Table 7. Band-gap energy of some solids
Material	Eg (eV)
trinickel boride	0
indium orthoborate (InBO3)	5.3
CePt3B	0
boron subphosphide (B6P)	3.3
B12Y	0
AlSnBO4	3.73